The conduction band of Tl2Hg3Se4 lies 1.57 eV above its valence band. Another example is HfGeTe4, with a gap of 0.6 eV. HfSiS has a gap of 0 eV. It is a metal. For HfS1.6Se0.4, the gap is 1.73 eV. HfNi2Al is a metallic conductor, and has no gap. The accepted value for the gap of HfS1.36Se0.64 is 1.66 eV. HfRh3 is a metal ($E_g$ = 0 eV). HfS0.8Se1.2 ($E_g$ = 1.54 eV) is a semiconductor. Pd2HfIn is a metal ($E_g$ = 0 eV). The gap of Hf2Rh is 0 eV, as it is metallic.